| compound | value [at.%], lab-measured |
|---|---|
| TiAl (P4/mmm): Upper bound on the solid solubility of Ru in gamma-TiAl, in atomic percent of all atoms: at most this much Ru dissolves (temperature and lattice site not stated) | 1 |
| Ti2Co (Fd-3m, polycrystal): Solubility limit of Zr in cubic Ti2Co (Zr replacing Ti), as approximate atomic per cent Zr in the phase, the same at 1073 K and 1173 K | 55 |